Cr₂₃C₆ is a metal (E_g = 0 eV). It takes 0.16 eV to lift an electron across the band gap of CrSb₂. The accepted value for the band gap of SrCrO₄ is 2.44 eV. How wide is the band gap in CoCr₂O₄? It's approximately 2.5 eV. PdCrO₂ is metallic, so its band gap is 0 eV. LaCrO₃ has a band gap of around 3.21 eV. HoFe0.5Cr0.5O3 is characterized by a band gap of approximately 1.94 eV. Another example is CrSbS₃, with a band gap of approximately 0.9 eV. Sb1.97Cr0.03Te3 has a band gap of approximately 0.17 eV. CrB is metallic, so its band gap is 0 eV.